formula & method & unit cell \\
\hline
ThAg2 (P6/mmm) & experiment & a = 4.837 Å, c = 3.354 Å, 22.65 Å³ per atom \\
CsSn0.61Ge0.39Br3 (Pm-3m, 296 K) & experiment & a = 5.736 Å \\
SmCuW2O8 (P-1) & experiment & 12.82 Å³ per atom \\
Na2SbSO4F3 (Cmce) & experiment & a = 15.11 Å, b = 7.155 Å, c = 11.05 Å, 13.58 Å³ per atom \\
Rb2VCuS4 (Fddd, 293 K) & experiment & a = 5.448 Å, b = 13.31 Å, c = 23.431 Å, 26.55 Å³ per atom \\
C2H3ON (R3c, 293 K) & experiment & a = 14.027 Å, c = 7.088 Å, 9.59 Å³ per atom \\
RbTbSe2 (R-3m, 153 K) & experiment & a = 4.22 Å, c = 23.631 Å, 30.37 Å³ per atom \\
NdCuSe2 (P21/c) & experiment & 22.06 Å³ per atom \\
H2C2O (P21, 190 K) & experiment & 10.63 Å³ per atom \\
Zn2P2O7 (C2/c) & experiment & 10.96 Å³ per atom \\
Ba2Nd0.3Mn0.7MoO6 (Fm-3m, cubic rock-salt-ordered double perovskite, 298 K) & experiment & a = 8.283 Å \\
CaSeO4 (I41/a, powder) & experiment & a = 5.048 Å, c = 11.664 Å \\
CuI (F-43m, film, 100 nm) & experiment & a = 6.052 Å \\
VTaO4 (P42/mnm) & experiment & a = 4.667 Å \\
MgO (Fm-3m, powder, rock salt) & experiment & a = 4.2 Å \\
DyNiAl (P-62m, polycrystal) & experiment & a = 6.997 Å, c = 3.847 Å \\
PrNiO3 (Pnma) & experiment & a = 5.374 Å, b = 7.623 Å, c = 5.416 Å, 11.09 Å³ per atom \\
Rb2Zn3P4O14 (P21) & experiment & 14.93 Å³ per atom \\
LiGaSe2 (Pna21) & experiment & a = 6.832 Å, b = 8.237 Å, c = 6.535 Å, 22.98 Å³ per atom \\
Pr4MgOs (F-43m, powder) & experiment & a = 14.083 Å \\
C6H8Cl2N2Pd (P2/c, 296 K) & experiment & a = 7.073 Å, b = 10.408 Å, c = 6.702 Å \\
SrMoO3 (Pm-3m, powder, cubic perovskite) & experiment & a = 3.976 Å \\
H2C2N (Pna21, 200 K) & experiment & a = 11.638 Å, b = 9.471 Å, c = 3.753 Å, 10.34 Å³ per atom \\
TiAg2I6O18 (R-3, 293 K) & experiment & a = 10.933 Å, c = 11.281 Å, 14.42 Å³ per atom \\
SiP2 (Pa-3, 298 K) & experiment & a = 5.707 Å \\
CdSbS2Br (C2/m, 293.15 K) & experiment & c = 9.661 Å \\
Ho5Pd2In4 (Pbam, powder, 295 K) & experiment & a = 18.043 Å, b = 7.975 Å, c = 3.611 Å \\
YNiSb (F-43m) & experiment & a = 6.312 Å, 20.96 Å³ per atom \\
Li2Sn5 (P4/mbm) & experiment & a = 10.274 Å, c = 3.125 Å, 23.56 Å³ per atom \\
Al3P3H9C5N2O12F (P-1, 150 K) & experiment & 10.82 Å³ per atom \\
YbMgGa (P-62m) & experiment & a = 7.745 Å, c = 4.12 Å \\
K2TeBr6 (P21/c) & experiment & a = 7.491 Å, b = 7.549 Å, c = 13.027 Å \\